The band gap is 0 eV for USnAu, 0 eV for In2Au, 0 eV for AuIn, 0 eV for AuAl, 0 eV for LuAu, 0 eV for Au5Ba, 0 eV for AuSn, 0 eV for AuSn2, 0.52 eV for CuAuSe4 and 0 eV for CeAuAl3.